TiSnO3 has a 1.82 eV forbidden gap. How wide is the forbidden gap in CaCuO2? It's 1.5 eV. Praseodymium scandate (PrScO3) has a wider forbidden gap (4.74 eV) than tin(II) oxide (0.7 eV). The forbidden gap of dysprosium oxychloride (DyOCl) is about 5.72 eV. Copper metaborate ($E_g$ = 4.0 eV) is a wide-gap material.